Gadolinium sesquichloride (Gd₂Cl₃) possesses a bandgap of 0.85 eV. The accepted value for the bandgap of Hg₄BiSe₂Cl₅ is around 2.53 eV.